The band gap is 2.96 eV for V₂Zn₃O₈ and 3.03 eV for ZnGeGaN₃.